Table 3. Band-gap energy of some solids
Material	$E_g$ (eV)
Hg3Li	0
MnHg	0
Rb2Hg3Sn2S8	2.4
CsHgYSe3	2.54
HgBi2S4	1.41
Hg5In2Te8	0.7